compound & method & value [eV] \\
\hline
C (Fd-3m): Height above the valence band maximum of the level suggested to be the (+/0) charge transition of the single carbon vacancy in diamond (second of two DLTS results quoted) & experiment & 1.13 \\
Cs2TeCl6 (Fm-3m, powder): Indirect optical (Tauc) gap at a pressure of 10.2 GPa, down from 2.57 eV at 0.4 GPa & experiment & 2.51 \\
Ga2O3 (C2/m, film, 305 K): Height of the main nitrogen acceptor level above the valence band maximum in beta-Ga2O3 (positive = above the band edge; equilibrium level from optical hole emission), for dilute N of 2e16 cm-3. The authors identify it with the Ec-2.9 eV level assigned to N on oxygen site III & experiment & 1.9 \\
Si (Fd-3m): Migration enthalpy (hopping barrier) of one Si vacancy, measured below room temperature & experiment & 0.45 \\
V (Im-3m): Formation enthalpy of one vacancy in bcc vanadium, from vacancies in thermal equilibrium at high temperature (uncertainty 0.2 eV); positive means it costs energy to form the vacancy & experiment & 2.1 \\
SiC (P63mc, 4-layer polytype): Depth below the conduction-band edge of the deeper of the two closely spaced shallow Cr levels in n-type 4H-SiC (trace Cr; positive means below the edge) & experiment & 0.18 \\
CaF2 (Fm-3m, 300 K): Photon energy of the lower of two partly resolved ultraviolet absorption maxima (the other is at 6.45 eV) that Cr doping adds inside the gap of CaF2, tentatively assigned to the 3d4 to 3d3 4s transition of Cr2+ (300 K, 0.3 to 2 mol% Cr in the melt); not a band gap & experiment & 6.2 \\
LiInSe2 (Pna21): Hole-trap level above the valence-band maximum (Ev + 0.15 ± 0.12 eV) in a neutron-irradiated crystal, tentatively assigned to the (0/−) acceptor transition of the In vacancy; the peak probably overlaps that of a second shallow hole trap & experiment & 0.15 \\
CaMoO4 (I41/a): Band gap of scheelite CaMoO4 compressed by a quasi-hydrostatic pressure of 13.9 GPa (not biaxial strain), down from 4.50 eV at ambient pressure; each value is uncertain by 0.05 eV & experiment & 4.42 \\
CsCl (Pm-3m): Photon energy of the highest of three luminescence bands seen in Br-doped CsCl, in a study of excitons localized at Br ions (emission after lattice relaxation, not an absorption edge or band gap) & experiment & 5.27 \\
WS2 (P63/mmc, powder): Band gap lost on going from trigonal prismatic 2H-WS2 to octahedral WS2: the 2H form has an absorption gap of about 1.5 eV, while the exfoliated-restacked octahedral form (1T', a distorted 1T with a 2a x 2a superlattice) absorbs at all frequencies and shows no gap. The value is the approximate size of the decrease & experiment & 1.5 \\
GaN (P63mc): Height of the Ni acceptor level above the valence-band top, in GaN with 2.7e17 Ni atoms per cm3 & experiment & 1.5 \\
Al (Fm-3m): Binding energy of a vacancy to an Fe solute atom in Al (positive means attraction), literature value from Mondolfo's 1976 handbook & experiment & 0.18 \\
SiO2 (P213): Intrinsic optical absorption threshold of SiO2 in the rutile structure (stishovite), unchanged from 290 to 450 K; the threshold itself, not a shift from the P213 form & experiment & 8.75 \\
AgBr (Fm-3m): Migration energy of the Ag vacancy in AgBr (barrier for one vacancy jump, positive), as compiled by Friauf in 1962 & experiment & 0.36 \\
GaN (P63mc, film): Band-gap bowing parameter b of N-rich GaN1-yAsy with y up to 0.067 (positive b means the gap lies b*y*(1-y) below the straight line from GaN to GaAs, so As lowers the gap) & experiment & 16.8 \\
CaMoO4 (I41/a): Band gap of scheelite CaMoO4 under a pressure of 13.9 GPa, down from 4.50(5) eV at ambient pressure (uncertainty 0.05 eV) & experiment & 4.42 \\
CeO2 (Fm-3m, film, (111) face, 10 K): Gap from the O 2p valence-band onset to the Ce 5d conduction-band onset at the bare (111) surface of a stoichiometric CeO2 film five O-Ce-O trilayers thick, close to the bulk value; the empty Ce 4f band lies inside it, so this is not the smaller O 2p to Ce 4f gap & experiment & 6 \\
InP (F-43m): Average thermal activation energy of the deep Ru acceptor in Ru-doped InP, counted downward from the conduction band edge, from Arrhenius plots of current-voltage curves under electron injection (dilute Ru doping) & experiment & 0.44 \\
Mo (Im-3m): Activation energy of single-vacancy self-diffusion in bcc Mo, the sum of the vacancy formation and migration energies, 4.5 ± 0.3 eV (positive: energy cost); experimental value quoted from Maier et al. 1979 & experiment & 4.5 \\
W (Im-3m): Formation enthalpy of a single W vacancy in bcc tungsten (positive: energy cost of creating one vacancy), from equilibrium data between 300 and 3633 K, ±0.39 eV & experiment & 3.76 \\
GaAs (F-43m, film): Minimum band gap of the (GaAs)2/(AlAs)2 (001) superlattice (n = 2); indirect, from the valence-band top to the in-plane X(x,y) conduction state & experiment & 2.07 \\
Ta (Im-3m): Formation energy of one relaxed Ta monovacancy in bcc Ta (positive: energy needed to create it) & experiment & 2.8 \\
MnF2 (P42/mnm): Formation enthalpy of one anion Frenkel pair in rutile MnF2 (one F vacancy plus one separated F interstitial, not the vacancy alone); positive means it costs energy to form; uncertainty 0.02 eV & experiment & 3.56 \\